| Compound | Band gap (eV) |
|---|---|
| CuPb13Sb7S24 | 1.44 |
| RuS2 | 1.3 |
| KSbP2S6 | 2.9 |
| Ag3SI (β) | 1.11 |
| TaSSe | 0 |
| ZnGa6Pb5S15 | 2.32 |
| CaGa2S4 | 4.2 |
| WS2 | 1.35 |
| CsEuAsS3 | 2.0 |
| Zn0.1Cd0.9Te0.1S0.9 | 2.16 |